Experimental results

composition	melting point (experimental) [K]
B6P (R-3m)	2393
CuZr (Pm-3m)	1208
MnS (Fm-3m)	1928
Y2S3 (P21/m, polycrystal)	1880
YbPb3 (Pm-3m)	1013
ZnGeP2 (F-43m)	1298
B4C (R-3m)	2720
Li8PbO6 (R-3)	1284
C9H20 (Fmmm)	219.7
MnPtSi (Pnma, polycrystal)	1371
K2MgSi5O12 (Ia-3d)	1362
CaIn2 (P63/mmc)	1108
Mn3O4 (Fd-3m, powder)	1846
TiO2 (P42/mnm)	2146
SrHg (Pm-3m, polycrystal)	1122
Tl6SeI4 (P4/mnc, by differential thermal analysis)	705